La2MnNiO6 is characterized by a forbidden gap of 1.4 eV.

With a forbidden gap of 2.96 eV, Sr3Ge2O4Se3 is a semiconductor.

Sm2CuO4's forbidden gap is approximately 1.2 eV.

LiMn2O4 possesses a forbidden gap of about 1.2 eV.

ScV0.1P0.9O4 is characterized by a forbidden gap of 4.24 eV.

K2Fe4O7 exhibits a forbidden gap of around 1.44 eV.

The accepted value for the forbidden gap of BaSrInO3F is around 4.08 eV.

The accepted value for the forbidden gap of Bi4O7 is 1.82 eV.

Another example is FeAgO2, with a forbidden gap of about 1.82 eV.

Consider CdSnO3, which has a forbidden gap of around 3.0 eV.